Values from experiment

Fe1.56Al0.44Mn0.03S3O12 (R-3) | measured | unit cell a = 8.14 Å, c = 21.99 Å
WO3 (P4/nmm) | measured | unit cell a = 5.303 Å, c = 3.935 Å, 13.83 Å³ per atom
ScNiSn (Pnma) | measured | unit cell a = 6.625 Å, b = 4.333 Å, c = 7.536 Å, 18.03 Å³ per atom
La2TiZnO6 (P21/c, polycrystal) | measured | unit cell a = 5.581 Å